Experimental results

## NbS3 (P-1): Slope of the interlayer spacing d(001) with Ti fraction x in Nb(1-x)TixS3, from 9.07 A in NbS3 (negative: Ti draws the layers closer); one nearly linear fit over 0 <= x <= 1, spanning both the triclinic (x <= 0.05) and the unpaired monoclinic (x >= 0.18) alloys
Experimental results
value: -0.36 A per unit Ti fraction x